Sr3SiO
Energy gap: 0.84 eV

Ca2SnO4
Energy gap: 5.05 eV

Mg2YVO6
Energy gap: 2.9 eV

ScCuCa0.05O2
Energy gap: 3.93 eV